Experimental results

According to lab measurements, ZnTe (F-43m, 298 K) has an electron mobility of 340 cm²/(V s).
According to lab measurements, HgTe (F-43m, film, Hall, 295 K) has an electron mobility of 31000 cm²/(V s).
According to lab measurements, Si (Fd-3m, Hall, 295 K) has an electron mobility of 1430 cm²/(V s).
According to lab measurements, CdIn2O4 (Fd-3m, film, Hall, 295 K) has an electron mobility of 54 cm²/(V s).
According to lab measurements, Zn(GaO2)2 (Fd-3m, Hall, 295 K) has an electron mobility of 100 cm²/(V s).
In the laboratory, Cu0.2Ag0.8In5S8 (Fd-3m, 2e+17 carriers per cm³, Hall, 300 K) shows an electron mobility of 150 cm²/(V s).
In the laboratory, CuAgSe (Pmmn, polycrystal, 295 K) shows an electron mobility of 2500 cm²/(V s).
According to lab measurements, Ta3N5 (Cmcm, film, 6e+19 carriers per cm³, Hall, 295 K) has an electron mobility of 1.72 cm²/(V s).
In the laboratory, Mg3Sb1.5Bi0.49Te0.01 (P-3m1, 2.8e+19 carriers per cm³, Hall, 295 K) shows an electron mobility of 124 cm²/(V s).
In the laboratory, Bi0.999V0.997W0.003O4 (C2/c, 5e+15 carriers per cm³, Hall, 300 K) shows an electron mobility of 0.2 cm²/(V s).
In the laboratory, La0.03Ba0.776Sr0.194SnO3 (Pm-3m, 300 nm, Hall, 295 K) shows an electron mobility of 29 cm²/(V s).
According to lab measurements, CaMnO3 (Pnma, polycrystal, Hall, 295 K) has an electron mobility of 0.5 cm²/(V s).
According to lab measurements, HgI2 (P42/nmc, drift, 295 K) has an electron mobility of 100 cm²/(V s).
In the laboratory, AgSbO3 (Fd-3m, film, 200 nm, 3e+18 carriers per cm³, Hall, 295 K) shows an electron mobility of 8 cm²/(V s).
According to lab measurements, AsS (P21/c, drift, 298 K) has an electron mobility of 0.02 cm²/(V s).
In the laboratory, Ce3Te4 (I-43d, polycrystal, 4.6e+21 carriers per cm³, Hall, 295 K) shows an electron mobility of 4 cm²/(V s).
According to lab measurements, Cd0.83Zn0.17O (Fm-3m, 100 nm, 5.2e+20 carriers per cm³, Hall, 295 K) has an electron mobility of 62.1 cm²/(V s).
According to lab measurements, BN (F-43m, Hall, 295 K) has an electron mobility of 825 cm²/(V s).
In the laboratory, InAs0.08Sb0.92 (F-43m, 2.5e+16 carriers per cm³, Hall, 300 K) shows an electron mobility of 46000 cm²/(V s).
According to lab measurements, Bi2SeO2 (I4/mmm, 1e+18 carriers per cm³, in the basal plane, Hall, 300 K) has an electron mobility of 507 cm²/(V s).
In the laboratory, InAs0.5P0.5 (F-43m, 3.5e+16 carriers per cm³, Hall, 300 K) shows an electron mobility of 4732 cm²/(V s).
In the laboratory, CuAgSe (Pmmn, polycrystal, 3.4e+18 carriers per cm³, Hall, 295 K) shows an electron mobility of 2176 cm²/(V s).
According to lab measurements, La2SbO2 (I4/mmm, film, 80 nm, 1e+20 carriers per cm³, Hall, 300 K) has an electron mobility of 5 cm²/(V s).